The band gap of trieuropium tetrasulfide is about 1.7 eV. KEuPSe4 has a wider band gap (1.88 eV) than Eu2CuO4 (1.7 eV). EuPd2Sb2 has a band gap of 0 eV. It is a metal. For ErMn6Sn6, the band gap is zero. Erbium metal (Er) is a metallic conductor, and has no band gap.